The accepted value for the band gap of Cu₃TbS₃ is about 1.62 eV.

LaSO exhibits a band gap of 2.56 eV.

CuV₂S₄ is a metallic conductor, and has no band gap.

It takes approximately 1.7 eV to lift an electron across the band gap of AgBi(PS₃)₂.

BaHf0.64Zr0.36S3 (E_g = 1.96 eV) is a semiconductor.

CuPS₃ (E_g = 2.2 eV) is a semiconductor.